Sr3Ti2O5F4 is known to have a band gap of 3.51 eV. Sr2CrNbO6 is a semiconductor. Its band gap is 2.36 eV. For Sr1.3Pb0.7GeSe4, Eg = 1.65 eV. Ga4SnSe7 (Eg = 2.55 eV) is a semiconductor. The accepted value for the band gap of Cs2SnBr4.25Cl1.75 is approximately 3.33 eV. For Li2SnTeO6, the band gap is about 4.0 eV.